LaMgZn2 is a metal (Eg = 0 eV). LaInPt has no gap: it is a metal. SrLaCuS3 is characterized by a gap of about 1.86 eV. The gap of LaCo2AsN is 0 eV, as it is metallic. LaErS3's gap is 1.6 eV. LaZrO2N is a semiconductor with a gap of 2.8 eV.